## TaI2O (C2/m, 293 K)
Measured results
unit cell: 26.6 Å³ per atom

## Na0.6K0.4MgF3 (P4/mbm, 293 K)
Measured results
unit cell: a = 5.55 Å, c = 3.92 Å

## C9H9CuIN3 (P-1, 100 K)
Measured results
unit cell: 11.3 Å³ per atom

## AgSbF6 (Ia-3)
Measured results
unit cell: a = 9.8 Å